Laboratory data

By experiment, one obtains for Y2Ni7 (R-3m, polycrystal, for Ni, 4 K) an ordered moment of 0.06 μB.

By experiment, one obtains for GdMn6Sn6 (P6/mmm, for Gd) an ordered moment of 6.5 μB.

Measurements on Sr2CoWO6 (P21/c, powder, for Co, 4 K) yield an ordered moment of 2.4 μB.

Measurements on Sr2YbRuO6 (P21/c, powder, for Yb, 10 K) yield an ordered moment of 0.92 μB.